CuCd₂InSe₄ is a semiconductor with a band gap of 1.05 eV. Tl₄CdI₆ is known to have a band gap of 2.8 eV.